Reported measurements

Tl (P63/mmc): Temperature of the triple point of Tl at which the hcp, bcc and fcc phases have equal Gibbs energy (at 37 kbar) by measurement -> value 110 degC
Ag3Sn (Pmmn): Temperature of the structural transition of Ag3Sn between its low-temperature orthorhombic form (Pmmn) and its high-temperature hexagonal close-packed form (P63/mmc); the Pmmn form is the stable one below this temperature by measurement -> value 395 degC
Hf (P63/mmc, polycrystal): Monotectoid temperature of Hf-Ta, the lowest to which Ta depresses the hcp-bcc transformation of Hf: bcc with 24 wt% Ta decomposes on cooling into hcp Hf (5.5 wt% Ta) and Ta-rich bcc by measurement -> value 1050 degC
NbN (P63/mmc): Temperature of the congruent structural transition, on heating, from hexagonal P63/mmc NbN (TiP type, called eta or epsilon) to rocksalt delta-NbN(1-x). It is bracketed between 1300 and 1320 degC: the hexagonal phase is present after annealing at 1300 degC and absent at 1320 degC, so the value is the upper bound. Hexagonal is the stable low-temperature form and rocksalt the high-temperature form by measurement -> value 1320 degC
V (Im-3m): Chemical order-disorder transition temperature of the bcc V-Mn solid solution at 50 at.% Mn: CsCl-type (B2) order below it, disordered bcc above. It falls parabolically as the composition moves away from equiatomic. This is a concentrated alloy, not dilute Mn in V by measurement -> value 845 degC
GeTe (R3m): Approximate temperature of the polar rhombohedral to cubic rock-salt transition with 25% of Ge replaced by Sn, down from about 430 °C (703 K) in undoped GeTe by measurement -> value 280 degC
ZrO2 (P21/c, powder): Temperature at which ZrO2 with 10% of its Zr replaced by Ce starts to return from tetragonal to monoclinic on cooling (martensite start, approximate) by measurement -> value 210 degC
LaNbO4 (I41/a, polycrystal, 90% dense): Temperature of the monoclinic (fergusonite) to tetragonal (scheelite) structural transition with 10% of Nb replaced by As; tetragonal above it (495 degC undoped) by measurement -> value 340 degC
YTaO4 (C2/c, powder): Temperature of the ferroelastic monoclinic (fergusonite) to tetragonal (scheelite) transition of undoped YTaO4, the zero-Zr reference of a series in which Zr replaces Y and Ta equally and lowers the transition by measurement -> value 1426 degC
VO2 (P42/mnm): Temperature of the transition between metallic rutile VO2 and the V-V dimerised monoclinic semiconductor, with 8% of V replaced by Ge; Ge raises it from 64.5 °C, and this is the maximum of the series by measurement -> value 73 degC
Ti3Al (P63/mmc, polycrystal): Temperature at which Al-rich D019-ordered Ti3Al, coexisting with TiAl, transforms to disordered hcp alpha, with 4.9 at% Nb in the alloy (Ti-44.3Al-4.9Nb); 1137 C without Nb by measurement -> value 1143 degC
TiPd (Pmma, polycrystal): Martensite start temperature (cubic B2 to orthorhombic B19, on cooling) of TiPd with 14% of the Ti replaced by Zr (7 at% Zr), lowered from 510 degC in undoped TiPd by measurement -> value 421 degC
TiPt (Pmma, polycrystal): Austenite start temperature (orthorhombic B19 to cubic B2, on heating) of Ti-rich TiPt with 47 at.% Pt (3 at.% excess Ti; kind of point defect not identified), against 1040 degC listed for stoichiometric TiPt from the same studies by measurement -> value 1035 degC
Ag2Se (P212121): Temperature of the order-disorder transition to the body-centred cubic (superionic) phase at its minimum in the Ag2Se-Ag2S series, reached with about 30-40% of the Se replaced by S (the orthorhombic solid solution extends to 30% S). Sulfur lowers it to about this value from 134 degC in pure Ag2Se by measurement -> value 70 degC
PbS (Fm-3m): Top of the miscibility gap in rock-salt PbS1-xTex: below this temperature the solid solution unmixes into PbS-rich and PbTe-rich phases (positive mixing energy) by measurement -> value 805 degC
TiPd (Pmma, polycrystal): Austenite finish temperature (orthorhombic B19 to cubic B2, on heating) of TiPd with 10% of the Ti replaced by Zr (5 at% Zr), lowered from 550 degC in undoped TiPd by measurement -> value 509 degC